EuErCuSe₃
Band gap: 1.79 eV

Cu₄SnS₄
Band gap: 0.92 eV

CuGa₃S₅
Band gap: 2.4 eV

Cu2.07Zn1.06Ge0.86Si0.10Se4
Band gap: 1.36 eV

CuTeI
Band gap: 1.4 eV

Cu₃HoS₃
Band gap: 1.65 eV

copper divanadate (Cu₂V₂O₇)
Band gap: 2.2 eV

LiCu₃TiTe₄
Band gap: 1.34 eV

CuZr₂
Band gap: 0 eV

CuTe₂Br
Band gap: 1.2 eV